Some typical values of the band gap are 2.13 eV for BaV₂SeO₈, 0.17 eV for GaV₄Se₈, 3.68 eV for Lu0.5Er0.5VO4, 0.65 eV for VO₂, 3.22 eV for Ti0.9688V0.0312O2, 0 eV for V₆C₅, 0 eV for GaV, 2.0 eV for Te₂V₂O₉, 2.15 eV for LiVCuO₄ and 2.4 eV for BiZn₂VO₆.